HgSb₄S₈ is a semiconductor with a band gap of around 1.68 eV. CuBS₂ has a wider band gap (3.61 eV) than MnGa₂S₄ (3.47 eV). For KThCuS₃, the band gap is 2.95 eV.